InAs0.4Sb0.6 is a narrow-gap material. Its bandgap is approximately 0.1 eV.

The accepted value for the bandgap of Cu₃SbSe₃ is about 0.95 eV.

Cs3Bi1.6Sb0.4Br9 exhibits a bandgap of 2.52 eV.

Gd₂FeSbO₇ is a semiconductor with a bandgap of 2.15 eV.

What is the bandgap of Sm₂Mn₃Sb₄S₁₂? It is approximately 1.5 eV.

How wide is the bandgap in Al0.8Ga0.2Sb? It's about 1.49 eV.